Ba0.6Sr0.4TiO3
Energy gap: 3.1 eV

Ti2Rh
Energy gap: 0 eV

Ti3N4
Energy gap: 0.93 eV

La2Ti2O7
Energy gap: 3.8 eV

Gd2TiZnO6
Energy gap: 3.8 eV

Ca3Ti2O7
Energy gap: 3.94 eV

Li2TiTeO6
Energy gap: 3.67 eV

Cs2TiBr6
Energy gap: 1.8 eV

Co0.3333TiS2
Energy gap: 0 eV

TiS3
Energy gap: 1.07 eV